The gap of LaNiAl is 0 eV, as it is metallic. For LaIrSi₃, the gap is zero. LaMg₃ is a metal ($E_g$ = 0 eV). La₇Pd₃ is metallic, so its gap is 0 eV. LaRhGe₃ is a metal, with no gap. The accepted value for the gap of La₄Ti₃O₁₂ is 3.9 eV. Consider La₃Se₄Cl, which has a gap of around 1.75 eV. For CaLa₂Ti₃O₁₀, the gap is approximately 3.4 eV. Al₂La has a gap of 0 eV. It is a metal. La₄Se₃O₄ is known to have a gap of about 1.89 eV.